The band gap in ZnTe amounts to 2.26 eV.

Zn0.05Cd0.95S exhibits a band gap of about 2.48 eV.